CeNiAsO has a band gap of 0 eV. It is a metal.

GdMnO3 exhibits a band gap of 1.2 eV.

For YMnO3, Eg = 1.28 eV.

With a band gap of around 4.27 eV, Cd12Ge17B8O58 is a wide-gap material.